| Material | Band gap (eV) |
|---|---|
| Ba2As2S5 | 2.02 |
| BaHgSe2 | 1.56 |